LaOCuSe is characterized by a forbidden gap of approximately 2.8 eV.

LaSO and Kr have forbidden gaps of 2.56 and 11.61 eV, respectively.

K2Ti4O9 has a 3.54 eV forbidden gap.

KTaO3 (perovskite) has a 3.57 eV forbidden gap.

Take the forbidden gap of K2Ti6O13 to be 3.5 eV.